What is the energy gap of SrZnGeS4? It is about 3.63 eV.

BaLa2ZnO5's energy gap is approximately 4.7 eV.

Going from Cu2.09Zn1.06Ge0.95Se4 to K2Zn3S4, the energy gap rises from 1.31 eV to 3.7 eV.

Eg(ZnMn2O4) = 1.7 eV.

For Cu2Ga2.4ZnS5.6, the energy gap is 2.3 eV.